LaCd3P3 is a semiconductor whose band gap is about 0.73 eV.

UPS is metallic, so its band gap is 0 eV.